For Nb₃Cl₈, $E_g$ = 1.12 eV. Take the band gap of CoCl₂ to be approximately 3.35 eV. K₂PdCl₄ is characterized by a band gap of around 1.83 eV. CsNiCl₃ ($E_g$ = 3.51 eV) is a wide-gap material. Hg₃Te₂Cl₂ has a band gap of 2.63 eV. CsPb2Cl3.57Br1.43 is a wide-gap material. Its band gap is around 4.1 eV. Another example is KBa₂SnS₄Cl, with a band gap of approximately 2.3 eV. The band gap of CuAlBr₃Cl is 4.39 eV. Another example is La₅As₂S₉Cl₃, with a band gap of approximately 2.87 eV. For CsPbBr₂Cl, the band gap is around 2.57 eV.